The band gap of SrPb3 is 0 eV, as it is metallic. $E_g$(Sr3V2O8) = 3.75 eV. Sr3Ti2O7 exhibits a band gap of 3.2 eV. SrPt2Sb2 is a metallic conductor, and has no band gap.